With a band gap of 3.8 eV, C8H6Cl2N2 is a wide-gap material.

With a band gap of 4.68 eV, C3H7NO2S is a wide-gap material.